Table 1. Bandgap of some solids
Material	$E_g$ (eV)
Cs₂PtI₆	1.3
I	1.3
Cs₃Bi₂I₆Br₃	2.05
CdI₂	3.5
ZrI₂	0.1
ZnI₂	4.75
RhI₃	1.2
Hg₃S₂I₂	2.25
Mo₆Te₆I₂	0
LaI₃	3.3